The accepted value for the band gap of K3Rb3Zn4Sn3Se13 is approximately 2.6 eV.

The accepted value for the band gap of Pb2.2Sn0.8O4 is 2.5 eV.

Eg(Cs2SnI2Cl2) = 2.62 eV.

Take the band gap of CsCdSmSe3 to be 2.47 eV.

Sm2Te3 is known to have a band gap of approximately 0.7 eV.

SmCo9Si4 is metallic, so its band gap is 0 eV.

B4Rh4Sm is a metal (Eg = 0 eV).

SmMo6S8 has no band gap: it is a metal.

It takes 0.63 eV to lift an electron across the band gap of SmTe.

Sm2O3 (Eg = 5.0 eV) is a wide-gap material.